Tl₂SnSe₃ possesses a band gap of about 1.3 eV. Co₄La₃Sn₁₃ is metallic, so its band gap is 0 eV. The conduction band of Cs₂SnCl₆ lies approximately 3.9 eV above its valence band. Eg(Cs₂SnI₂Cl₂) = 2.62 eV. SnBr₂ (Eg = 3.4 eV) is a wide-gap material. The accepted value for the band gap of Mg₂SnS₄ is 2.05 eV. Consider CaSnO₃, which has a band gap of around 4.4 eV. Another example is Rb2SnBr5.5I0.5, with a band gap of 2.29 eV. The band gap in Li₂MgSnSe₄ amounts to about 2.62 eV. Ca₂SnO₄ (Eg = 5.05 eV) is an insulator.